With a band gap of approximately 3.4 eV, CaLa2Ti3O10 is a wide-gap material.

Take the band gap of barium titanium trisulfide to be 0.3 eV.

What is the band gap of Ti70Nb30? It has none, as it is a metal.

Cobalt(II) titanate (CoTiO3) possesses a band gap of approximately 2.25 eV.